Table 5. Gap of some solids
Material	Eg (eV)
Rb2TiCu2S4	2.19
C2ReW	0